Take the band gap of Pb0.4Ca0.3Sr0.3MoO4 to be 3.4 eV.

GaMo3 is a metallic conductor, and has no band gap.